Band gap
- Rb3Bi2Br9: 2.62 eV
- LaOBiS2: 1.0 eV